Measured properties

formula & method & magnetic anisotropy constant [MJ/m³] \\
\hline
Fe17N3Sm2 (R-3m, at room temperature) & experiment & 8.6 \\